Some typical values of the forbidden gap are 0.4 eV for LaZn₃P₃, 5.16 eV for Ca₅(PO₄)₂(SiO₄), 8.3 eV for Ca₂P₂O₇, 7.0 eV for KH₂PO₄, 0 eV for TaP, 0 eV for CaPt₃P, 3.92 eV for KSrPS₄, 0.37 eV for CeZn₃P₃, 0 eV for LaFe₄P₁₂ and 3.74 eV for Li₄P₂S₆.